Some typical values of the band gap are 0 eV for CeFeGe3, 0.3 eV for Sr2CeIrO6, 0 eV for CePt5, 1.3 eV for CeTmS3, 2.7 eV for CeTi2O6 and 0 eV for Ce7Ni3.